Bi2Te1.6S1.4 possesses a band gap of 0.2 eV. Another example is caesium bismuth bromide, with a band gap of approximately 2.54 eV. For RbBiGeS4, $E_g$ = 2.23 eV. CoBi3 is a metal ($E_g$ = 0 eV).